HfS0.4Se1.6 possesses a forbidden gap of 1.35 eV.

Palladium monosulfide is a semiconductor whose forbidden gap is 1.6 eV.

What is the forbidden gap of Hf3SeS5? It is 1.73 eV.

Tin(IV) sulfide (SnS2) is a semiconductor whose forbidden gap is approximately 2.2 eV.

The conduction band of Cu6PS5Cl lies around 2.22 eV above its valence band.

Take the forbidden gap of iron silicon sulfide (Fe2SiS4) to be 1.54 eV.

The valence and conduction bands of Pb5Sb4S11 are separated by about 1.32 eV.

CsBaAsS4 is characterized by a forbidden gap of approximately 2.91 eV.

With a forbidden gap of approximately 1.3 eV, CeYbS3 is a semiconductor.

It takes around 2.4 eV to lift an electron across the forbidden gap of CuGa3S5.